The band gap of HgGa₂S₄ is around 2.84 eV. With a band gap of 1.2 eV, Ga2Se0.6Te2.4 is a semiconductor. Na₂Ga₂SnS₆ possesses a band gap of about 2.29 eV. Ga₂Se₃ (sphalerite) is characterized by a band gap of around 1.98 eV.